Band gap
- Zr0.25Nb0.75: 0 eV
- Nb8Cu2O21: 1.65 eV
- Sr2YNbO6: 3.9 eV
- Nb4N3: 0 eV